The accepted value for the bandgap of ZrSe₃ is about 1.1 eV. Zr₇₅Rh₂₅ has no bandgap: it is a metal. Ba₃Zr₂S₇'s bandgap is around 1.28 eV. E_g(ZrIrSb) = 1.9 eV. The bandgap of ZrS₂ is approximately 1.68 eV. ZrSiO₄ is characterized by a bandgap of 6.5 eV.